Values from experiment

[experimental] Cr3Ir (Pm-3n): unit cell = a = 4.668 Å, 12.71 Å³ per atom
[experimental] NaSnN (P63mc, 220 K): unit cell = a = 3.331 Å, c = 10.892 Å
[experimental] Nd0.4Sm0.4Eu0.4Gd0.4Yb0.4Zr2O7 (Fd-3m, pyrochlore): unit cell = a = 10.554 Å
[experimental] H4C4N3Cl (P21/c, 125 K): unit cell = 11.14 Å³ per atom